Values from experiment

compound, source, value [muB per at.% Re]
"Ni (Fm-3m): Initial rate of decrease of the ferromagnetic moment per atom of fcc Ni with Re content (positive = moment falls; approximate figure given jointly for Cr, Mo, Re and Si alloys, studied over 0-15 at.%)", lab-measured, 0.05